- SrCaTa2(NO2)2 (I4/mcm, diffuse reflectance): band gap (experimental) 2.35 eV
- BaIn2Se4 (Fddd, optical energy gap, 11 K): band gap (experimental) 2.62 eV